| Material | Energy gap (eV) |
|---|---|
| Cu₂BaGeS₄ | 2.49 |
| SnC₂(SN)₂ | 3.37 |
| NaCu₅S₃ | 0.49 |
| AgCdAsS₃ | 2.2 |